Laboratory data

GaP (F-43m, a mean over the split ground state, by wavelength-modulated absorption, on a pure sample) by measurement -> exciton binding 0.0205 eV
GaSe (P-6m2, on undoped crystals) by measurement -> exciton binding 0.0206 eV
Ga2O3 (R-3c, from a fit to a strongly broadened absorption onset, by optical absorption and ellipsometry) by measurement -> exciton binding 0.11 eV
CuBr (F-43m) by measurement -> exciton binding 0.108 eV
WSe2 (P63/mmc, roughly, from the exciton series in reflectance, on a single crystal) by measurement -> exciton binding 0.055 eV